Reported measurements

Task: give the experimental result for KCuC2 (P42/mmc, powder, 4 K).
Answer: unit cell a = 4.928 Å

Q: What unit cell has been measured for CuH10C4N2O4 (C2/m, 293 K)?
A: 8.67 Å³ per atom.

Q: What unit cell has been measured for LiGa2Pd (Fm-3m)?
A: a = 6.055 Å, 13.87 Å³ per atom.

Q: What unit cell has been measured for Br (Cmce, 170 K)?
A: a = 6.657 Å, b = 4.554 Å, c = 8.707 Å, 32.99 Å³ per atom.

Task: give the experimental result for AgPb2Br5 (C2/c).
Answer: unit cell a = 16.697 Å, b = 7.053 Å, c = 7.982 Å

Q: What unit cell has been measured for Cs3AlGe2O7 (C2/c)?
A: 19.47 Å³ per atom.

Q: What unit cell has been measured for La2ZnIrO6 (P21/c, powder, 300 K)?
A: a = 5.599 Å, b = 5.682 Å.

Q: What unit cell has been measured for MnTe2O5 (P42/nbc)?
A: a = 8.761 Å, c = 12.99 Å, 15.58 Å³ per atom.

Q: What unit cell has been measured for La8Ni4Br7 (C2/m, 293 K)?
A: 27.15 Å³ per atom.

Q: What unit cell has been measured for BaLaNiO4 (I4/mmm)?
A: a = 3.868 Å, c = 12.839 Å.

Task: give the experimental result for UCuPO (P4/nmm, 153 K).
Answer: unit cell c = 8.225 Å

Q: What unit cell has been measured for C36H32O4 (Pbca, 293 K)?
A: a = 11.368 Å, b = 15.431 Å, c = 15.462 Å.

Task: give the experimental result for GeSi2N4 (Fd-3m).
Answer: unit cell a = 7.95 Å

Task: give the experimental result for YMn6Sn6 (P6/mmm, hexagonal, kagome layers).
Answer: unit cell a = 5.536 Å, c = 9.019 Å

Q: What unit cell has been measured for Na3P (P63/mmc, 165 K)?
A: a = 4.951 Å, c = 8.787 Å, 23.32 Å³ per atom.

Q: What unit cell has been measured for PH6AuC4N2F6 (Pa-3, 90 K)?
A: a = 9.81 Å, 11.80 Å³ per atom.

Task: give the experimental result for Sm10S19 (P42/n).
Answer: unit cell a = 8.818 Å, c = 15.928 Å, 21.35 Å³ per atom

Q: What unit cell has been measured for CH3N3O2S (P-1, 120 K)?
A: a = 5.624 Å, b = 5.95 Å, c = 7.633 Å.

Task: give the experimental result for TmH9C4N2O8 (Pca21, 180 K).
Answer: unit cell a = 18.141 Å, b = 6.542 Å, c = 7.545 Å, 9.33 Å³ per atom

Task: give the experimental result for Ba3Ge4 (Cmmm).
Answer: unit cell a = 11.799 Å, b = 12.21 Å, c = 12.097 Å, 31.12 Å³ per atom

Q: What unit cell has been measured for MoS2 (P63/mmc)?
A: a = 3.161 Å, c = 12.295 Å, 17.73 Å³ per atom.

Q: What unit cell has been measured for Hf4VAl7 (P-3m1, powder)?
A: a = 5.275 Å, c = 8.596 Å.

Task: give the experimental result for V2CdP2O10 (P21/c).
Answer: unit cell 11.81 Å³ per atom

Q: What unit cell has been measured for LiHS (Ama2)?
A: a = 6.157 Å, b = 5.618 Å, c = 5.515 Å, 15.90 Å³ per atom.

Task: give the experimental result for ScNiBi (F-43m, powder).
Answer: unit cell a = 6.182 Å

Q: What unit cell has been measured for TmAgTe2 (P-421m, polycrystal)?
A: a = 7.083 Å, c = 4.53 Å.

Task: give the experimental result for YCrB4 (Pbam, powder).
Answer: unit cell a = 5.937 Å, b = 11.47 Å, c = 3.461 Å

Q: What unit cell has been measured for PrFeAsO (P4/nmm, powder, tetragonal ZrCuSiAs type, 300 K)?
A: a = 3.986 Å, c = 8.618 Å.

Task: give the experimental result for CeAlGe (I41md, powder).
Answer: unit cell a = 4.285 Å, c = 14.702 Å

Task: give the experimental result for PbBrF (P4/nmm).
Answer: unit cell a = 4.18 Å, c = 7.59 Å

Task: give the experimental result for YFeO3 (Pnma, powder, 295 K).
Answer: unit cell a = 5.601 Å, b = 7.613 Å, c = 5.285 Å

Q: What unit cell has been measured for EuCo1.6Ni0.4P2 (I4/mmm)?
A: a = 3.802 Å, c = 11.14 Å.